Laboratory data

composition	value (experimental) [A^2]
GaAs (F-43m): Mean-square static spread of As-As distances caused by replacing half of the Ga by In (In0.5Ga0.5As), thermal motion excluded (positive = broader than in the pure compound)	0.0187
Au (Fm-3m): Static (non-thermal) mean-square spread of the nearest-neighbour Au-Cu bond length in random fcc Au with 20 at.% Cu; zero would mean no local distortion	0.0035